Band gap
- bismuth disulfide (BiS₂): 1.1 eV
- cesium bismuth telluride (CsBi₄Te₆): 0.1 eV